| Material | $E_g$ (eV) |
|---|---|
| CdSe | 1.74 |
| CdIn2Se4 (α) | 1.51 |
| Rb2Cd(SeO3)2 | 4.75 |
| Cd3P2 | 0.55 |